Sc2Se3 has a 2.13 eV band gap.

Take the band gap of Cu2MnSnSe4 to be 0.88 eV.

Ba3SiSe5 (Eg = 2.58 eV) is a semiconductor.

The band gap of GeS0.63Se0.37 (1.42 eV) is narrower than that of Al2Se3 (3.1 eV).

The band gap in PbS0.5Se0.5 amounts to around 0.33 eV.